## Li2MgTl (Fm-3m)
Experimental results
unit cell: a = 6.803 Å, 19.68 Å³ per atom

## C4H3BrN2O (P21/c, 173 K)
Experimental results
unit cell: a = 3.948 Å

## GdAu3Al7 (R-3c, 295 K)
Experimental results
unit cell: a = 8.038 Å

## Ca3Al2Si3O12 (Ia-3d, 298 K)
Experimental results
unit cell: a = 11.85 Å, 10.40 Å³ per atom

## Pr9Sb5O5 (P4/n, 296 K)
Experimental results
unit cell: a = 10.22 Å, c = 9.151 Å, 25.15 Å³ per atom

## TbCo4Ga (P6/mmm, 295 K)
Experimental results
unit cell: a = 4.98 Å, c = 3.99 Å

## V15Fe (Im-3m)
Experimental results
unit cell: a = 3.011 Å

## Mg0.7Al0.15Li0.15B2 (P6/mmm, hexagonal AlB2-type (C32))
Experimental results
unit cell: a = 3.074 Å, c = 3.454 Å

## BaNaZrF7 (Pnma, 293 K)
Experimental results
unit cell: a = 9.118 Å, b = 5.556 Å, c = 11.236 Å, 14.23 Å³ per atom

## KCr5S8 (C2/m)
Experimental results
unit cell: 18.20 Å³ per atom

## Nb0.9Pt0.1 (Im-3m)
Experimental results
unit cell: a = 3.26 Å

## Cu2CdGe0.25Sn0.75Se4 (I-42m, 295 K)
Experimental results
unit cell: a = 5.804 Å, c = 11.316 Å

## KH4C3S3N3O (P-1, 299 K)
Experimental results
unit cell: 14.16 Å³ per atom

## C4H10Cl2CuN10 (P-1, powder, 295 K)
Experimental results
unit cell: a = 5.162 Å, b = 6.321 Å, c = 8.992 Å

## Ca0.74Y0.26F2.26 (Fm-3m, 293 K)
Experimental results
unit cell: a = 5.516 Å

## Na5UH3S4O19 (P-1, 293 K)
Experimental results
unit cell: 12.53 Å³ per atom